Another example is Sr2Ni0.4Zn0.6TeO6, with a band gap of approximately 3.86 eV. The band gap in RbSc(SeO3)2 amounts to 4.9 eV. The band gap in BiFeWO6 amounts to about 2.35 eV. It takes 1.18 eV to lift an electron across the band gap of Ba2MnO2Ag1.86Se2. For LaSO, the band gap is 2.56 eV. For GaCuO2 (Pna21), the band gap is 1.47 eV.